Task: give the experimental result for ErAgGe (P-62m, with k = (1/2, 1/2, 0), by neutron diffraction, on a polycrystal, at low temperature).
Answer: magnetic order antiferromagnetic

Task: give the experimental result for EuRh2As2 (I4/mmm, of the Eu moments, with ferromagnetic planes stacked antiparallel or nearly so, by magnetic susceptibility, on a single crystal, at low temperature, for Eu).
Answer: magnetic order antiferromagnetic

Task: give the experimental result for DyFeSi (P4/nmm, of the Dy moments, by magnetisation measurements, for Dy).
Answer: magnetic order ferromagnetic

Task: give the experimental result for MnCo1.56Ge0.44 (P63/mmc, powder, hexagonal Laves, 2x2x1 superstructure of MgZn2 type, 1.8 K).
Answer: magnetic order antiferromagnetic

Q: What magnetic order has been measured for Sr2IrO4 (I41/acd, tetragonal layered perovskite, 4 K)?
A: antiferromagnetic.

Task: give the experimental result for Ge2NiPr (Cmcm, of the Pr moments, at low temperature, for Pr).
Answer: magnetic order ferromagnetic

Q: What magnetic order has been measured for HoGe2Pt (Immm, by magnetometry)?
A: antiferromagnetic.

Q: What magnetic order has been measured for MnCr2O4 (Fd-3m, in an incommensurate, transverse conical pattern, at 1.6 K, by neutron diffraction, on a powder)?
A: ferrimagnetic.

Task: give the experimental result for GdPt2In (P63/mmc, by magnetic susceptibility, on an annealed arc-melted sample, at low temperature).
Answer: magnetic order ferromagnetic

Task: give the experimental result for Sr2TbRuO6 (P21/c, of the Tb moments, in a type I pattern, at 10 K, by neutron diffraction, on a powder, for Tb).
Answer: magnetic order antiferromagnetic

Task: give the experimental result for PrFe2Ge2 (I4/mmm, of the Pr moments, with k = (0, 0, 1/2), by neutron diffraction, at low temperature, for Pr).
Answer: magnetic order antiferromagnetic

Task: give the experimental result for NdGaO3 (Pnma, by neutron diffraction, on a powder, at low temperature).
Answer: magnetic order antiferromagnetic